Some typical values of the band-gap energy are 0 eV for FeGeU and 0 eV for UPdSb.